With a bandgap of 1.26 eV, La2PbSe4 is a semiconductor.

How wide is the bandgap in Cu1.95Zn1.1Sn0.96Se4? It's around 1.01 eV.

For rhodium diselenide, Eg = 0.6 eV.

The bandgap of HfS1.6Se0.4 is approximately 1.73 eV.

The accepted value for the bandgap of Zn4B6O12Se is 4.42 eV.

LaFS0.51Se0.49 possesses a bandgap of 2.35 eV.

The conduction band of copper zinc tin selenide (Cu2ZnSnSe4) lies approximately 1.0 eV above its valence band.

BaIn2Se4's bandgap is approximately 2.62 eV.

The bandgap of HoMo6Se8 is 0 eV, as it is metallic.

What is the bandgap of neodymium sesquiselenide (Nd2Se3)? It is 1.6 eV.